What is the band gap of Yb(MnSb)2? It is 0.4 eV. For YbAl2, the band gap is zero. YbCuAl has a band gap of 0 eV. It is a metal. The band gap of YbNi2Ge2 is 0 eV, as it is metallic. The accepted value for the band gap of NaYbSe2 is approximately 1.9 eV. YPdBi possesses a band gap of 0.1 eV. What is the band gap of Re2Y? It has none, as it is a metal. What is the band gap of Y3Al5O12? It is 6.5 eV. Y3Fe5O12 possesses a band gap of approximately 2.8 eV. Ir2Y is metallic, so its band gap is 0 eV.